According to lab measurements, GaPO4 (P3121) has an elastic constant C14 of 3.9 GPa.
In the laboratory, As (R-3m, 295 K) shows an elastic constant C14 of -4.2 GPa.